Li2BaSnSe4 possesses a bandgap of 2.18 eV. How wide is the bandgap in Tl2Sn(AsS3)2? It's 1.68 eV. SnS0.4Se1.6 possesses a bandgap of around 1.41 eV. Cs2SnI3Br3 has a 1.43 eV bandgap. The valence and conduction bands of CsSn2Br5 are separated by 3.3 eV. For BaSn(PO4)2, the bandgap is about 3.65 eV. Cu2MgSnS4 is characterized by a bandgap of 1.6 eV. What is the bandgap of Zr3Sn? It has none, as it is a metal. For SnO, Eg = 0.7 eV. The accepted value for the bandgap of Ag2BaSnS4 is around 1.88 eV.